Pd₂SnTm
Band gap: 0 eV

ThPd₂B₂C
Band gap: 0 eV

LaPdBi
Band gap: 0.05 eV

Ta₃Pd₃Te₁₄
Band gap: 0 eV

Y₂PdGe₃
Band gap: 0 eV

CePd₅Al₂
Band gap: 0 eV